| Compound | Gap (eV) |
|---|---|
| AgScO2 | 3.8 |
| YCuOSe | 2.58 |
| Pb3Nb4O13 | 2.95 |
| Li2PtO3 | 2.3 |